CsPb₂Cl₅
Band-gap energy: 4.27 eV

Cs3Sb0.48Bi1.52Cl9
Band-gap energy: 2.88 eV

Ba1.724H2.447Cl
Band-gap energy: 3.1 eV

Nd₃WO₆Cl₃
Band-gap energy: 3.66 eV